Bandgap
- GaHf2: 0 eV
- KHfCuSe3: 1.3 eV